Take the band gap of Yb₂O₃ to be about 4.9 eV.

Another example is Sr₂Co(BO₃)₂, with a band gap of about 3.5 eV.

Sb₂PbO₆ has a band gap of 3.54 eV.

ScNbO₄ ($E_g$ = 4.8 eV) is a wide-gap material.